Values from experiment

In (I4/mmm, polycrystal): superconducting transition temperature of In with 8.000 at.% Sn (pure In: 3.40 K) | measured | value 4.265 K
FeSn2 (I4/mcm, powder): Néel temperature, below which paramagnetic FeSn2 orders as a collinear C-type antiferromagnet (Fe spins parallel within each chain along c, neighbouring chains antiparallel, moments in the (001) plane near the a axis); uncertainty 2 K | measured | value 378 K
SrHfO3 (Pnma): Temperature of the octahedral tilt transition of SrHfO3 from orthorhombic Pnma (below) to orthorhombic Cmcm (above) | measured | value 670 K
MoTe2 (P21/m): Temperature of the structural transition from monoclinic 1T' to polar orthorhombic Td stacking at ambient pressure in Te-deficient MoTe2-x with x = 0.08 (4% of Te sites vacant), from the peak in the temperature derivative of the resistivity | measured | value 210 K
CrB2 (P6/mmm): Antiferromagnetic Neel temperature of CrB2 grown from boron-rich feed (nominal B/Cr = 2.05, start of ingot; actual defect type and content not measured). Stoichiometric feed gave 86.1 to 88.6 K, with no clear trend in boron content | measured | value 86.4 K
Ba3Cr2O8 (R-3m): Cooperative Jahn-Teller (orbital ordering, R-3m to C2/c) transition temperature with 93% of the Ba replaced by Sr (Ba0.2Sr2.8Cr2O8): 242 K, against 70 K in Ba3Cr2O8 and 285 K in Sr3Cr2O8; the transition vanishes at intermediate Sr contents | measured | value 242 K
Fe2B (I4/mcm): Ferromagnetic Curie temperature of undoped Fe2B, the x = 0 end of the (Fe1-xCox)2B series, in which it falls monotonically as Co replaces Fe | measured | value 1015 K
Sr3Fe3Si2SbO14 (P321, powder): Néel temperature of Sr3SbFe3Si2O14, below which the Fe3+ moments order antiferromagnetically, at 120° to one another within each triangle in the ab plane and rotating as an incommensurate helix along c | measured | value 36 K
TiAu (Pmma, polycrystal): Antiferromagnetic Néel temperature under 1.77 GPa of nearly hydrostatic pressure (32.7 K at ambient pressure) | measured | value 35.5 K
TiAu (Pm-3m): Austenite start temperature As of equiatomic TiAu: the orthorhombic Pmma (B19) phase begins to revert to the CsCl-type (B2) phase on heating | measured | value 892 K
SrAl4 (I4/mmm): Charge-density-wave ordering temperature of SrAl4 with a nominal 1% of Sr replaced by Ba, 5 K lower than the 244 K of the undoped crystal grown from the same Sr | measured | value 239 K
La2CoMnO6 (P21/c, film, 4 nm): Ferromagnetic Curie temperature of a 4 nm thick Co-deficient (La2Co0.8Mn1.2O6) film on LSAT(001), lower than the 230 K of a 15 nm film on that substrate | measured | value 207 K
Re (P63/mmc): Approximate temperature of the main annealing peak of neutron-irradiation defects in Re (0.19 of the melting point), assigned to recovery stage III; it reflects defect mobility, not a formation energy | measured | value 650 K
MnPt3 (Pm-3m, film, 21 nm): Curie temperature (paramagnetic to ferromagnetic on cooling) of a nominally 20 nm epitaxial MnPt3 film on MgO(001) | measured | value 309 K
Mn3GaN (Pm-3m): Width of the temperature window in which Mn3GaN with 20% of the Ga replaced by Fe contracts on heating (widened from 22 K in the undoped compound) | measured | value 51 K
FeSe (P63/mmc, nanostructure, 2.9 nm): Néel temperature of hexagonal NiAs-type FeSe (Fe/Se = 0.98, free-standing nanosheets 2.9 nm thick): the Fe spins order antiferromagnetically below it | measured | value 553 K